Sn₄Ir
Bandgap: 0 eV

ZrIrSb
Bandgap: 1.9 eV

CeIrAl₄Si₂
Bandgap: 0 eV

Be₅Ir
Bandgap: 0 eV